AgInSe2
Forbidden gap: 1.23 eV

AuIn
Forbidden gap: 0 eV

Al0.44In0.56P
Forbidden gap: 2.33 eV

Li2In2GeS6
Forbidden gap: 3.45 eV

LiInO2
Forbidden gap: 4.0 eV

BaSrInO3F
Forbidden gap: 4.08 eV

V3In
Forbidden gap: 0 eV

CsInSe2
Forbidden gap: 2.81 eV

In0.82Ga0.18As
Forbidden gap: 0.54 eV

CuInS1.2Se0.8
Forbidden gap: 1.16 eV